formula & method & unit cell \\
\hline
C4H4O2 (P21) & experiment & a = 7.887 Å, b = 7.121 Å, c = 3.937 Å \\
RbMn4P3O12 (Pnnm) & experiment & a = 9.87 Å, b = 16.73 Å, c = 6.45 Å, 13.31 Å³ per atom \\
InAs0.2P0.8 (F-43m, 300 K) & experiment & a = 5.912 Å \\
Zn4P3C3N3O13 (P21, 298 K) & experiment & 17.17 Å³ per atom \\